Laboratory data

As measured, SiO2 (P41212, 298.15 K) is found to have a standard entropy of 43.41 J/(mol K).